Experimental results

[measured] C2H6N6O2 (P-1, 273.15 K): unit cell = a = 5.21 Å, b = 7.85 Å, c = 7.88 Å
[measured] Mg0.981Fe0.028Cr0.011Si0.979O3 (Pnma): unit cell = c = 4.78 Å
[measured] AgHgSCl (P21/c): unit cell = a = 4.52 Å, b = 6.77 Å, c = 12.76 Å
[measured] Ce2TeO2 (I4/mmm, powder): unit cell = a = 4.08 Å, c = 12.89 Å
[measured] MgSb2O6 (P42/mnm): unit cell = a = 4.63 Å, c = 9.21 Å, 11.0 Å³ per atom
[measured] Rb2GeF6 (P-3m1): unit cell = a = 5.82 Å, c = 4.79 Å
[measured] C3HCl2 (P21/c, 295 K): unit cell = 16.1 Å³ per atom
[measured] HoAl3 (R-3m): unit cell = a = 6.13 Å, c = 20.99 Å, 19.0 Å³ per atom
[measured] KBe3ZnF9 (P-6c2): unit cell = a = 6.58 Å, c = 9.62 Å, 12.9 Å³ per atom
[measured] C8H2Cl2O3 (C2/c, 297 K): unit cell = 13.3 Å³ per atom
[measured] BaAg2S2 (P-3m1): unit cell = a = 4.39 Å, c = 7.19 Å, 24.0 Å³ per atom
[measured] PrRuAsO (P4/nmm, tetragonal ZrCuSiAs type): unit cell = a = 4.08 Å, c = 8.34 Å
[measured] Sn3PO5F (P21/c, 295 K): unit cell = a = 4.89 Å, b = 11.45 Å
[measured] C4H9O2NS (P-1, 195 K): unit cell = 8.8 Å³ per atom
[measured] C4H8CuN2O4 (P21/c, 298 K): unit cell = a = 9.43 Å
[measured] AlCuS2 (I-42d): unit cell = a = 5.33 Å, c = 10.44 Å, 18.6 Å³ per atom